For SrGe₂O₃S₂, Eg = 3.73 eV. Another example is BiNiO₃, with a band gap of about 1.1 eV. CdO has a 0.84 eV band gap. ZnCd₃O₄ (Eg = 2.8 eV) is a semiconductor.